SrNi2P2
Gap: 0 eV

InNi3
Gap: 0 eV

CeNi2
Gap: 0 eV

CoNi2S4
Gap: 0 eV